Going from Bi₂Pd(SeO₃)₄ to bismuth germanate (Bi₄Ge₃O₁₂), the gap rises from 2.06 eV to 4.1 eV.

Cs₂BiAgCl₆ is known to have a gap of about 2.77 eV.

LaPdBi is known to have a gap of 0.05 eV.